Measured properties

Measurements on Ni3Fe (Pm-3m, 295 K) yield a unit cell of a = 3.54 Å.
By experiment, one obtains for Ba2CaWO6 (Fm-3m) a unit cell of a = 8.39 Å.
Measurements on Ba0.55K0.45Fe2As2 (I4/mmm, tetragonal ThCr2Si2-type, 300 K) yield a unit cell of a = 3.92 Å, c = 13.26 Å.
Measurements on CsSbTeO6 (Fd-3m) yield a unit cell of a = 10.19 Å.
By experiment, one obtains for Yb2C3 (I-43d) a unit cell of a = 8.07 Å.
By experiment, one obtains for Al2Pt (Fm-3m, polycrystal) a unit cell of a = 5.92 Å.
Measurements on AsS (P21/c, 293 K) yield a unit cell of 25.0 Å³ per atom.
By experiment, one obtains for C8H4F2IN2 (P-1, 100 K) a unit cell of 13.4 Å³ per atom.
Measurements on CaO (Fm-3m) yield a unit cell of a = 4.8 Å, 13.9 Å³ per atom.
Measurements on Ba4YbRu3O12 (R-3m, powder) yield a unit cell of a = 5.84 Å, c = 28.94 Å.
Measurements on Na2P2H19C3NO12 (P-1, 293 K) yield a unit cell of 8.6 Å³ per atom.
Measurements on MoWTe4 (Pmn21, 300 K) yield a unit cell of c = 13.95 Å.
Measurements on Ba2LaAg5S6 (C2/m) yield a unit cell of 23.5 Å³ per atom.
Measurements on ZrAlNi2 (Fm-3m) yield a unit cell of a = 6.12 Å.
By experiment, one obtains for B9H8S (P21/c) a unit cell of 10.9 Å³ per atom.
By experiment, one obtains for Ag5P(S2Cl)2 (Amm2, 296 K) a unit cell of a = 7.44 Å, b = 11.17 Å, c = 6.3 Å.
Measurements on Cu0.15Zn0.85Cr2Se4 (Fd-3m, 295 K) yield a unit cell of a = 10.48 Å.
Measurements on PbBr2 (Pnma) yield a unit cell of a = 8.07 Å, b = 4.77 Å, c = 9.47 Å, 30.3 Å³ per atom.
By experiment, one obtains for ZrPdGe (Pnma) a unit cell of a = 6.68 Å, b = 3.95 Å, c = 7.7 Å.
By experiment, one obtains for CaSO4 (Cmcm) a unit cell of a = 6.97 Å, b = 6.23 Å, c = 6.98 Å, 12.6 Å³ per atom.
By experiment, one obtains for RbMgCrF6 (Fd-3m) a unit cell of a = 10.2 Å.
By experiment, one obtains for TbBRh3 (Pm-3m) a unit cell of a = 4.17 Å, 14.6 Å³ per atom.
By experiment, one obtains for YCo (Cmcm) a unit cell of a = 4.11 Å, b = 10.36 Å, c = 3.91 Å.
By experiment, one obtains for AlB5H16N2O14 (C2221, 293 K) a unit cell of a = 9.34 Å, b = 10.49 Å, c = 14.16 Å, 9.1 Å³ per atom.